Mo₂Ti₂AlC₃
Band gap: 0 eV

MoTe₂
Band gap: 1.0 eV

SiMo₃
Band gap: 0 eV

AgMo₆Se₈
Band gap: 0 eV

MoRuP
Band gap: 0 eV

MoO₃
Band gap: 3.0 eV

MoSe₂
Band gap: 1.1 eV

Mo₆Se₈
Band gap: 0 eV

Mo₃Al₂C
Band gap: 0 eV

Bi₂Mo₃O₁₂
Band gap: 2.88 eV